For Bi0.5Na0.5TiO3, the bandgap is 3.3 eV.

For Sr₅Nb₄O₁₅, the bandgap is 4.04 eV.

For distrontium titanate, E_g = 3.52 eV.

C₇H₈N₂O₂ has a 2.49 eV bandgap.

Disilver oxide (Ag₂O) is known to have a bandgap of about 1.2 eV.

YbFO (YbFeO₃) is a semiconductor whose bandgap is 2.1 eV.